Li0.016Ni0.984O
Band gap: 3.85 eV

ErV2BiO8
Band gap: 2.63 eV